Reported measurements

composition & method & optical gap [eV] \\
\hline
C40H42 (C2/c, film, optical absorption onset) & experiment & 2.58 \\
Na2In2GeSe6 (Cc, at an unstated temperature) & experiment & 2.47 \\
RbLaS2 (R-3m, at room temperature, from photoluminescence excitation spectra, on an Eu-doped single crystal) & experiment & 3.84 \\
SrSnO3 (Pnma, roughly, an indirect gap, at an unstated temperature) & experiment & 4.1 \\
Te2Mo (P63/mmc, film, 1 layer, photoluminescence, 2 K) & experiment & 1.19 \\